Gap
- Tl2Ge2Se5: 2.0 eV
- Cu0.735Ga0.71Ge0.285S2: 2.11 eV
- Mo3Ge: 0 eV
- EuPt4Ge12: 0 eV
- YbAgGe: 0 eV
- Cu2GeS3: 1.59 eV
- FeGeU: 0 eV
- Co2MnGe: 0 eV
- Ge0.825Sn0.175: 0.38 eV
- PbGeS3: 2.57 eV